| Crystal | Band gap (eV) |
|---|---|
| CaFe₄Sb₁₂ | 0 |
| AgPbSbS₃ | 1.5 |
| Ca(ZnSb)₂ | 0.26 |
| Sn₂SbSe₂I₃ | 1.22 |
| dicopper antimonide (Cu₂Sb) | 0 |
| La₄Sb₃ | 0 |